The bandgap is 2.6 eV for YbV₂BiO₈ and 3.64 eV for Lu0.5Dy0.5VO4.